Take the band gap of Bi₂TeO₅ to be approximately 3.21 eV. Ferrous orthotitanate is a semiconductor with a band gap of 2.12 eV. Another example is bismuth manganite, with a band gap of about 0.9 eV. For Sr₂ZnO₂Cl₂, the band gap is around 3.66 eV. Another example is ytterbium manganite (YbMnO₃), with a band gap of around 1.35 eV. It takes approximately 3.87 eV to lift an electron across the band gap of LiNb0.94Ta0.06O3. How wide is the band gap in Bi₂Mo₂O₉? It's 3.1 eV. Zinc orthogermanate has a wider band gap (4.68 eV) than PbO (tetragonal) (1.9 eV). Calcium pyroniobate (Ca₂Nb₂O₇) is a wide-gap material with a band gap of about 4.3 eV.